Measured properties

composition, source, band gap [eV]
"BaZrO3 (Pm-3m, powder, UV-vis diffuse reflectance)", experimental, 5.1
"Sn2S3 (Pnma, powder, optical measurement)", experimental, 1.15
"BaCu2S2 (Pnma, film)", experimental, 2.3
ScPdSb (F-43m), experimental, 0.23
"Cs2AgBiCl6 (Fm-3m, diffuse reflectance)", experimental, 2.5
"K2BaP2S6 (Pna21, powder, UV-vis diffuse reflectance, 295 K)", experimental, 4.1
"Pb0.88Ag0.12Se (Fm-3m, film, optical band gap)", experimental, 0.31
"BaHf0.176Zr0.824S3 (Pnma, diffuse reflectance)", experimental, 1.88
"GeS0.17Se0.83 (Pnma, diffuse reflectance)", experimental, 1.24
Te (P3121), experimental, 0.33
"Cs2AgBiBr1.98I4.02 (Fm-3m, optical absorption)", experimental, 2.03
"Sr3Ir2O7 (I4/mmm, scanning tunnelling spectroscopy)", experimental, 0.13